The conduction band of BaSnO3 lies 3.1 eV above its valence band.

Mg2SnS4 is a semiconductor whose bandgap is approximately 2.05 eV.

USnAu is a metal, with no bandgap.

ZrSnS3 ($E_g$ = 1.16 eV) is a semiconductor.

The accepted value for the bandgap of BaZr0.5Sn0.5O3 is about 4.2 eV.

BiSnSbO6 possesses a bandgap of approximately 2.83 eV.

For Sr3Ir4Sn13, the bandgap is zero.

The bandgap in Sn2SbSe2I3 amounts to 1.22 eV.

Ti0.99Sn0.01O2 is a wide-gap material with a bandgap of 3.32 eV.

SnSe2 possesses a bandgap of 1.0 eV.